FePd3 is a metal (Eg = 0 eV). With an energy gap of approximately 0.25 eV, BaFe2Se3 is a narrow-gap material.